The conduction band of BiGaTeO6 lies approximately 3.49 eV above its valence band. Ge3Bi2Te6 is known to have a band gap of 0.24 eV. $E_g$(Te2I) = 0.69 eV. Mo3Tc is a metal ($E_g$ = 0 eV). The band gap of Tc2Zr is 0 eV, as it is metallic. TbO2 possesses a band gap of around 2.0 eV. The conduction band of Ba2TbBiO6 lies 0.92 eV above its valence band. KTbSe4 has a band gap of 1.65 eV. Tb2O3 is characterized by a band gap of around 3.8 eV. For Tb, the band gap is zero.